Ge7Ir3 is a metal ($E_g$ = 0 eV).

ZnGa2GeN4 is characterized by an energy gap of approximately 3.02 eV.

For V3Ge2, the energy gap is zero.

Nd4(GeS4)3 has a 2.62 eV energy gap.

Consider TaIrGe, which has an energy gap of about 1.64 eV.

Cr3Ge is a metallic conductor, and has no energy gap.

Ge3Bi2Te6 ($E_g$ = 0.24 eV) is a narrow-gap material.

Cs2CdGe3Se8 is characterized by an energy gap of about 2.49 eV.

The energy gap of Ta5Ge3 is 0 eV, as it is metallic.

The energy gap of CeRhGe3 is 0 eV, as it is metallic.